The band gap of BaPd(SeO3)2 is 2.15 eV.

For PrMo6Se8, the band gap is zero.

Consider GaS0.37Se0.63, which has a band gap of 2.24 eV.

The valence and conduction bands of Ga4SnSe7 are separated by about 2.55 eV.